Cadmium gallium sulfide is characterized by a forbidden gap of approximately 3.44 eV. Li0.1Zn0.9Ge1.1Ga0.9N3 exhibits a forbidden gap of around 3.1 eV. Na2Ga2GeS6 is characterized by a forbidden gap of 3.29 eV. How wide is the forbidden gap in zinc gallium selenide? It's around 2.2 eV. Consider AgGaSnSe4, which has a forbidden gap of around 1.7 eV. AuGa is a metal, with no forbidden gap. What is the forbidden gap of In1.6Ga0.4HgSe4? It is 1.69 eV. FePSe3 possesses a forbidden gap of 1.3 eV. The forbidden gap of samarium ferrite (2.06 eV) is narrower than that of iron(II) niobate (2.08 eV).